Ba₃GeS₅ has a band gap of 3.0 eV. ZrS₂ is characterized by a band gap of about 1.68 eV. The band gap of Co₃In₂S₂ is 0 eV, as it is metallic. With a band gap of around 3.49 eV, NaBa₄Ge₃S₁₀Cl is a wide-gap material. Er₂S₃ is known to have a band gap of 2.58 eV. Gd₂Ti₂S₂O₅ is a semiconductor. Its band gap is 1.88 eV. Na₃PS₄'s band gap is about 4.05 eV. E_g(Ba₃Zr₂S₇) = 1.28 eV. Going from Cu₂FeSnS₄ to K₂Hg₃Ge₂S₈, the band gap rises from 1.5 eV to 2.7 eV.